What is the energy gap of GdV2BiO8? It is approximately 2.6 eV.

Another example is Pr2Ru2O7, with an energy gap of 0.25 eV.

For YTaN2O, the energy gap is 2.1 eV.

For K3Li2Nb5O15, the energy gap is around 3.2 eV.